Bandgap
- ThGa4Co: 0 eV
- Sn3Th: 0 eV